Values from experiment

When LiAl(SiO3)2 (C2/c) is measured, the elastic constant C46 is 10.4 GPa.
Researchers measured Ca0.96Na0.02Mg0.93Fe0.03Cr0.02Si2O6 (C2/c, 298 K) and found that its elastic constant C46 is 6.4 GPa.